| Material | $E_g$ (eV) |
|---|---|
| USn₃ | 0 |
| Si0.068Ge0.916Sn0.016 | 0.71 |
| Rb₂SnBr₃Cl₃ | 3.14 |
| Pd₃Sn₂ | 0 |
| BaZr0.5Sn0.5O3 | 4.2 |
| NbSn₂ | 0 |
| cesium hexachlorostannate | 3.9 |
| RbSn₂Br₅ | 3.08 |
| SnC₂(SN)₂ | 3.37 |
| K₂Ag₂SnS₄ | 2.66 |